RhSn2 is a metal (E_g = 0 eV). Bi4Rh is a metal, with no band gap. What is the band gap of Ce5Rh4? It has none, as it is a metal. Rh3La7 is a metallic conductor, and has no band gap. RhP2 is a semiconductor. Its band gap is approximately 1.0 eV. Ge10Rh4Y5 is a metallic conductor, and has no band gap.